E_g(PbSeO₃) = 3.17 eV. La₃NbO₇ is a wide-gap material with a band gap of 3.9 eV. E_g(ZnTa₂O₆) = 4.36 eV. Ti0.99Cu0.01O2 is a wide-gap material. Its band gap is 3.08 eV. Bi₄Br₃IO₄ is a semiconductor. Its band gap is around 2.02 eV. NdVO₄ (zircon) has a wider band gap (3.72 eV) than Cu₂O (2.1 eV). For ScVO₄, E_g = 3.49 eV. The band gap of Ca₅(PO₄)₂(SiO₄) is around 5.16 eV. For Lu0.5Tb0.5VO4, the band gap is 3.0 eV.